Band gap
- SmPt₃Si: 0 eV
- Ta₃Pt: 0 eV
- PtZr: 0 eV
- YPt₂B₂C: 0 eV
- CePt: 0 eV
- Ce₃PtIn₁₁: 0 eV